Reported measurements

composition & method & value [GPa/GPa (dimensionless)] \\
\hline
HgTe (F-43m): Hydrostatic pressure derivative dc12/dP of the elastic constant c12 of zincblende HgTe; positive means it stiffens under compression & experiment & 4.1 \\